For NiS2, Eg = 0.27 eV.

Consider LiNiO2, which has a band gap of 0.4 eV.

For LaNi5, the band gap is zero.

NbNi2Ga is a metal, with no band gap.

How wide is the band gap in Sn0.97Ni0.03O2? It's approximately 3.76 eV.

Consider NiO, which has a band gap of 3.85 eV.